SnTe (Fm-3m, powder): Temperature (±10 °C) of the ferroelectric-type structural transition, rhombohedral below and cubic rock salt above, in SnTe with 50% of the Sn replaced by Ge by measurement -> value 130 degrees C
BaTiO3 (Pm-3m): Ferroelectric Curie temperature (cubic paraelectric above, tetragonal ferroelectric below) of BaTiO3 with 0.6% of the Ti replaced by Zr; it falls as Zr is added by measurement -> value 133.4 degrees C
BaTiO3 (Pm-3m): Ferroelectric Curie temperature (cubic paraelectric above, tetragonal ferroelectric below) of BaTiO3 with 0.9% of the Ti replaced by Zr; it falls as Zr is added by measurement -> value 130.8 degrees C
BaTiO3 (R3m): Rhombohedral-to-orthorhombic ferroelectric transition temperature on heating with 5% of Ti replaced by Sn, up from -64 C in undoped BaTiO3 by measurement -> value 8 degrees C